| formula | unit cell, lab-measured |
|---|---|
| C9Fe3O9Te2 (P-1) | a = 6.947 Å |
| V6Fe4Cu3O24 (P-1) | 12.48 Å³ per atom |